Reported measurements

Pr0.14Zr1.86Sb (I4/mmm) | measured | unit cell a = 4.156 Å, c = 15.926 Å
CuFeSb (P4/nmm, polycrystal, 300 K) | measured | unit cell a = 3.912 Å, c = 6.262 Å
GdCrO3 (Pnma, powder, 295 K) | measured | unit cell a = 5.527 Å, b = 7.614 Å, c = 5.319 Å
Cs2SrP2O7 (C2/c) | measured | unit cell 17.33 Å³ per atom
Lu2SiO5 (P21/c) | measured | unit cell 12.04 Å³ per atom
Nb3Ge0.88Si0.12 (Pm-3n, film) | measured | unit cell a = 5.11 Å
ZnC12O10N10H12S2 (P-1, 293 K) | measured | unit cell 10.98 Å³ per atom
C5H10O3N2 (P212121, 295 K) | measured | unit cell a = 7.529 Å, b = 9.516 Å, c = 9.688 Å, 8.68 Å³ per atom
C5H6O4N2 (C2/c) | measured | unit cell 9.96 Å³ per atom
Ca0.7Sr0.3TiGeO5 (P21/c, 298 K) | measured | unit cell a = 6.687 Å
C7H4BrNO (P21, 100 K) | measured | unit cell 11.71 Å³ per atom
CrHO2 (Pnma, powder) | measured | unit cell c = 4.492 Å
CeCo4B (P6/mmm) | measured | unit cell a = 5.005 Å, c = 6.932 Å, 12.53 Å³ per atom
In3P2O8 (I-43d, 293 K) | measured | unit cell a = 11.152 Å, 13.34 Å³ per atom
Cs5CeCu2N12O24 (Pn-3) | measured | unit cell a = 11 Å, 15.12 Å³ per atom
Ti0.51Fe0.49 (Pm-3m, B2 (CsCl type)) | measured | unit cell a = 2.983 Å
Al3Mo (Cm) | measured | unit cell 15.11 Å³ per atom
GdHC4O9 (P21/c, 296 K) | measured | unit cell 16.27 Å³ per atom
Sr3Rh4Sn13 (Pm-3n, 300 K) | measured | unit cell a = 9.806 Å
C4H9NO2S (P-1, 100 K) | measured | unit cell a = 5.168 Å, b = 5.496 Å, c = 11.306 Å
Nb4GaSe8 (F-43m) | measured | unit cell a = 10.42 Å, 21.76 Å³ per atom
Na2CuC2O6 (P21/c) | measured | unit cell 11.61 Å³ per atom
Fe0.1Ni0.9 (Fm-3m) | measured | unit cell a = 3.536 Å
YCd2 (P-3m1) | measured | unit cell a = 4.882 Å, c = 3.501 Å, 24.09 Å³ per atom
TlNi2S2 (I4/mmm, ThCr2Si2-type tetragonal, 300 K) | measured | unit cell a = 3.79 Å, c = 12.77 Å
Y2.1Te3 (Fddd) | measured | unit cell a = 8.6 Å
YGe (Cmcm, powder) | measured | unit cell a = 4.262 Å, b = 10.694 Å, c = 3.941 Å
GdTiSi (P4/nmm, powder) | measured | unit cell c = 7.648 Å
Mn0.6Fe0.4NiGe (P63/mmc, 300 K) | measured | unit cell a = 4.074 Å, c = 5.257 Å
NH6SiBC2Cl2 (R3c) | measured | unit cell a = 17.138 Å, c = 12.587 Å, 13.68 Å³ per atom
NaZr2PdF11 (C2/m) | measured | unit cell 14.82 Å³ per atom
H6C5O2F6 (P1, 283 K) | measured | unit cell 10.01 Å³ per atom